Laboratory data

formula, source, unit cell
"Al2Fe3Si3O12 (Ia-3d, 293 K)", measured, "a = 11.525 Å, 9.57 Å³ per atom"
"CoB (Pnma, powder)", measured, "a = 5.247 Å, b = 3.045 Å, c = 3.954 Å"
EuAu4.8Cd1.2 (I4/mmm), measured, "a = 7.166 Å, c = 5.459 Å"
KLiCrO4 (Pna21), measured, "a = 8.345 Å, b = 19.417 Å, c = 5.186 Å, 15.01 Å³ per atom"
"NdCoO3 (Pnma, powder, 300 K)", measured, "a = 5.332 Å, b = 7.551 Å, c = 5.348 Å"
"TiCo2Ge (Fm-3m, film, 50 nm)", measured, a = 5.81 Å
"ErMnO3 (Pnma, powder, 3.6 K)", measured, a = 5.792 Å
"NdTa7O19 (P-6c2, powder, 293 K)", measured, "a = 6.223 Å, c = 19.936 Å"
"C4H6O4 (P21/c, 150 K)", measured, "a = 3.808 Å, b = 11.742 Å"
"Ni50Ti35Hf15 (P21/m, B19' monoclinic martensite, monoclinic setting, 300 K)", measured, "a = 3.032 Å, b = 4.841 Å, c = 4.083 Å"
"BaFeTeS (Cmcm, powder)", measured, "a = 4.455 Å, b = 14.267 Å, c = 7.098 Å"
CsBa2Nb3O10 (P4/mmm), measured, "a = 3.977 Å, c = 15.579 Å, 15.40 Å³ per atom"
"DyCoO3 (Pnma, powder, orthorhombic perovskite Pbnm, Pbnm setting, 5.5 K)", measured, "a = 5.165 Å, b = 5.416 Å, c = 7.381 Å"
"Dy5Rh2In4 (Pbam, powder, 295 K)", measured, "a = 18.06 Å, b = 7.953 Å, c = 3.608 Å"
"Ba0.8Ca0.2TiO3 (P4mm, ceramic, tetragonal perovskite, 300 K)", measured, "a = 3.959 Å, c = 3.999 Å"
"PrCrO4 (I41/amd, powder)", measured, "a = 7.341 Å, c = 6.427 Å"
"H4C3N (P21/c, 294 K)", measured, 9.55 Å³ per atom
"YFeO3 (Pnma, orthorhombic perovskite, Pbnm setting)", measured, "a = 5.282 Å, b = 5.595 Å, c = 7.605 Å"
LiNbIn0.032O3 (R3c), measured, "a = 5.16 Å, c = 13.874 Å"
"Li5GaSe4 (P21/m, monoclinic Li5GaS4-type, 298 K)", measured, "a = 6.556 Å, b = 8.253 Å, c = 7.197 Å"
"Cu2SnTe3 (Imm2, powder)", measured, "a = 4.274 Å, b = 12.833 Å"
"CeSF (P4/nmm, 293 K)", measured, "a = 4.001 Å, c = 6.962 Å"
"TeH6C2SBr4 (P21/c, 120 K)", measured, 18.35 Å³ per atom
KNO3 (Pnma), measured, c = 9.166 Å